For EuH₂, $E_g$ = 1.85 eV.

For EuNiGe₃, the bandgap is zero.

Going from CsEuBr₃ to Ga0.999Eu0.001N, the bandgap rises from 2.9 eV to 3.39 eV.

Ca0.999Eu0.001MgSi2O6 ($E_g$ = 7.9 eV) is an insulator.

For Be₁₃Eu, the bandgap is zero.

EuCo₂P₂ is a metal ($E_g$ = 0 eV).

Li₂EuGeS₄ possesses a bandgap of approximately 2.54 eV.

EuAuAs has a bandgap of 0 eV. It is a metal.

Take the bandgap of EuC₄O₄ to be approximately 2.64 eV.